Forbidden gap
- GaHf2: 0 eV
- AgAl0.2Ga0.8O2: 2.31 eV
- UGa5Ni: 0 eV
- GaTe0.65Se0.35: 1.8 eV